Band-gap energy
- gadolinium chromite (GdCrO3): 3.21 eV
- Sr0.93La0.07TiO3: 3.15 eV
- praseodymium ruthenate: 0.25 eV
- dihydrogen monoxide (H2O): 7.4 eV